Bandgap
- BaGeOS₂: 4.43 eV
- Ba3Sn0.87Bi2.13Se8: 0.79 eV
- BaOs₄Sb₁₂: 0 eV
- YBa₂Cu₃O₆: 1.7 eV
- Ba₂ThCu₂S₅: 1.86 eV
- VBe₁₂: 0 eV
- Cd0.95Be0.05Te: 1.64 eV
- ReBe₂₂: 0 eV
- TaBe₁₂: 0 eV
- NbBe₁₂: 0 eV